HfS1.6Se0.4 (E_g = 1.73 eV) is a semiconductor.

HfO₂ is characterized by a band gap of about 5.8 eV.

Hf₅Re₂₄ is a metal (E_g = 0 eV).

It takes 3.5 eV to lift an electron across the band gap of HfNCl.

HfB is a metal, with no band gap.

HfS1.66Se0.34 exhibits a band gap of 1.73 eV.